Band gap
- Tm2O3: 5.4 eV
- TmNiSb: 0.26 eV
- TmV2BiO8: 2.61 eV
- CeTmS3: 1.3 eV
- UGa5Ni: 0 eV
- UPdSn: 0 eV